$E_g$(CuGaS0.5Se1.5) = 1.87 eV.

CsCuPSe3 is a semiconductor with a band gap of 2.44 eV.

Take the band gap of Zn0.92Cd0.08Se to be around 2.61 eV.

Zn0.51Mn0.49Ga2Se4 has a 2.38 eV band gap.